Experimental results

- GaSb (F-43m, heavy holes): hole mass (measured) 0.29 m_e
- GaS0.61Se0.39 (P63/mmc, beta (AA' stacking), in the basal plane, 85 K): hole mass (measured) 1.1 m_e
- InSe (R3m, gamma-rhombohedral, along c): hole mass (measured) 0.17 m_e
- MoS2 (P63/mmc, 2H, in the basal plane, 20 K): hole mass (measured) 0.8 m_e
- GaSb (F-43m, light holes): hole mass (measured) 0.042 m_e
- Eu0.2Yb0.2Ca0.6Mg2Bi2 (P-3m1, 300 K): hole mass (measured) 0.77 m_e
- ZnTe (F-43m, heavy holes): hole mass (measured) 0.6 m_e
- C (Fd-3m, diamond, heavy holes): hole mass (measured) 0.667 m_e